NaInS1.5Se0.5
Band gap: 2.89 eV

Na8Pb2(Ge2S6)2
Band gap: 2.43 eV